Table 3. Bandgap of some solids
Material	$E_g$ (eV)
KNb₃O₈	3.7
NdCuTeO	2.26
Lu0.5Nd0.5VO4	3.65
NdGa₂	0